How wide is the forbidden gap in Pb₂Ge(SeO₃)₄? It's around 4.1 eV.

The conduction band of CaMnGe₂O₆ lies 3.44 eV above its valence band.

The accepted value for the forbidden gap of K₂HC₃N₃O₃ is around 4.94 eV.

It takes 3.5 eV to lift an electron across the forbidden gap of CuScO₂.

The accepted value for the forbidden gap of ThTeO is about 1.45 eV.

LiNb0.11Ta0.89O3 is a wide-gap material. Its forbidden gap is 4.01 eV.